| Crystal | $E_g$ (eV) |
|---|---|
| Pb2BO3Br | 3.33 |
| Cs3Bi2I6Br3 | 2.05 |